Experimental results

## WSe2 (P63/mmc, at 1550 nm, layered, uniaxial, optically negative)
Lab-measured results
birefringence: 1.34